Table 8. Gap of some solids
Material	E_g (eV)
Ba₂ZnTeO₆	3.52
BaMoO₄	4.43